Experimental results

compound, source, unit cell
"Ca(SiRh)2 (I4/mmm, powder, 293 K)", measured, "a = 4.07 Å, c = 9.98 Å"